Values from experiment

Cs2NiH2C4N4O (P61, 100 K) | measured | unit cell a = 9.53 Å, c = 19.04 Å, 17.8 Å³ per atom
La0.65Ce0.05Sr0.3Mn0.9Cu0.1O3 (R-3c, ceramic, rhombohedral perovskite, hexagonal setting, 300 K) | measured | unit cell a = 5.5 Å, c = 13.35 Å
GdGaTeO6 (P-31c, powder, rosiaite-type superstructure) | measured | unit cell a = 5.11 Å, c = 9.92 Å
C4H5O2NS2 (P212121, 296 K) | measured | unit cell a = 5.03 Å, b = 7.75 Å, c = 16.28 Å, 11.3 Å³ per atom
LaPb3 (Pm-3m) | measured | unit cell a = 4.89 Å, 29.3 Å³ per atom
PrPd2Si2 (I4/mmm, ThCr2Si2-type tetragonal) | measured | unit cell a = 4.22 Å, c = 9.87 Å
NaC6O6N2H5 (C2, 203 K) | measured | unit cell 10.1 Å³ per atom
ErBi (Fm-3m) | measured | unit cell a = 6.19 Å, 29.6 Å³ per atom
C13H5F4 (P-1, 120 K) | measured | unit cell 10.8 Å³ per atom
K2SO4 (Pnma, 100 K) | measured | unit cell a = 7.43 Å, b = 5.73 Å, c = 10.01 Å, 15.2 Å³ per atom
Ho3AlN (Pm-3m, powder) | measured | unit cell a = 4.72 Å
CaAgSb (Pnma, powder) | measured | unit cell a = 7.71 Å, b = 4.6 Å, c = 8.38 Å
MgSO4 (Pnma, powder, 4.2 K) | measured | unit cell c = 4.73 Å
AsSeCl3F6 (P21/c) | measured | unit cell 19.3 Å³ per atom
Sr4P2O (I4/mmm) | measured | unit cell c = 15.98 Å
K2SbF5 (Cmcm) | measured | unit cell a = 6.26 Å, b = 13.7 Å, c = 6.51 Å, 17.5 Å³ per atom
C17H15N2S (P-1, 293 K) | measured | unit cell 10.3 Å³ per atom
NaVSi2O6 (C2/c, 296 K) | measured | unit cell 10.7 Å³ per atom
CuH20S2N2O14 (P21/c, 293 K) | measured | unit cell 8.9 Å³ per atom
La2GeI2 (P-3m1) | measured | unit cell a = 4.45 Å, c = 10.87 Å
BaMo6S8 (R-3, 177 K) | measured | unit cell a = 9.28 Å, c = 11.79 Å, 19.5 Å³ per atom
TbH14C2S3NO14 (P-1, 296 K) | measured | unit cell 10.7 Å³ per atom
Ag2CuFeF7 (Imma, powder) | measured | unit cell a = 7.24 Å, b = 10.47 Å, c = 7.77 Å
Cu0.93Ag0.07I (F-43m) | measured | unit cell a = 6.09 Å